| Compound | Band gap (eV) |
|---|---|
| Na₂ZnSnS₄ | 3.1 |
| NaSnP | 0.95 |
| Ti(SnO₂)₂ | 1.5 |
| Ag₂BaSnSe₄ | 1.42 |
| Pb0.94Sn0.06Se0.94Te0.06 | 0.16 |
| BaSn₂S₅ | 2.35 |